Laboratory data

## ZnO (P63mc, 300 K)
Measured results
elastic constant C12: 121.1 GPa

## Fe0.63Ni0.37 (Fm-3m, 4 K)
Measured results
elastic constant C12: 121.1 GPa

## FeSi (P213, 6.5 K)
Measured results
elastic constant C12: 105.8 GPa

## CdSe (P63mc, 300 K)
Measured results
elastic constant C12: 46.09 GPa

## MgO (Fm-3m, rock salt, 300 K)
Measured results
elastic constant C12: 95.1 GPa

## MnSi (P213, B20 cubic, 6.5 K)
Measured results
elastic constant C12: 85 GPa

## AgCl (Fm-3m, 20 K)
Measured results
elastic constant C12: 39.08 GPa

## Co (P63/mmc, 300 K)
Measured results
elastic constant C12: 165 GPa

## Fe0.612Ni0.388 (Fm-3m)
Measured results
elastic constant C12: 109 GPa

## InAs (F-43m)
Measured results
elastic constant C12: 45 GPa

## TiN (Fm-3m, film)
Measured results
elastic constant C12: 165 GPa

## GaSb (F-43m, 300 K)
Measured results
elastic constant C12: 40.23 GPa